Li2NiSn3S8 is known to have an energy gap of about 1.35 eV.

KInSnS4 is a semiconductor with an energy gap of 2.3 eV.